Some typical values of the band gap are 0 eV for NbB2 and 0 eV for B4LuRu4.